Zn0.33Cd0.67Se possesses an energy gap of around 1.99 eV.

Ca(ZnSb)2 is a narrow-gap material. Its energy gap is 0.26 eV.

Eg(zinc monoarsenide) = 0.9 eV.

Zn2PN3 exhibits an energy gap of approximately 3.7 eV.